Band-gap energy
- SnS2: 2.2 eV
- MnPS3: 3.0 eV
- BaFe2S3: 0.16 eV
- Bi1.1Sb0.9Te2S: 0.36 eV